{"formula": "MnAlGe (P4/nmm): Mn fraction x in (Cr1-xMnx)AlGe at which the spontaneous magnetisation and the ferromagnetic Curie temperature are highest (x = 1 is pure MnAlGe, so both peak with 20% of the Mn replaced by Cr)", "source": "experimental", "value [Mn fraction x in (Cr1-xMnx)AlGe]": 0.8}